compound	value (lab-measured) [× 10⁻⁴ per GPa]
SiC (F-43m): relative change of the refractive index per GPa of pressure, (1/n) dn/dP (negative: the index falls), from a fit up to 9 GPa	-8.3